The bandgap is 0 eV for VSi2, 0 eV for YAl2Si2, 0 eV for CePd2Si2, 0 eV for CeMo2Si2C, 1.8 eV for ZnCe6Si2S14, 0 eV for Li2IrSi3, 0 eV for W5Si3, 0 eV for IrSi3Th, 1.68 eV for Ag2In2SiSe6 and 0 eV for LaIr2Si2.